Reported measurements

[lab-measured] GaN (P63mc, film, 1.85 K): Near-saturation magnetisation at 1.85 K and 70 kOe (field perpendicular to c) of wurtzite GaN with about 10% of Ga replaced by Mn: value = 150 emu/cm3